Bi₂W₂O₉ is a semiconductor with a gap of 3.0 eV.

For Ca₂Sb₂O₂S₃, $E_g$ = 2.36 eV.

Na₂La₂Ti₃O₁₀ and Lu0.5Tm0.5VO4 have gaps of 3.5 and 3.66 eV, respectively.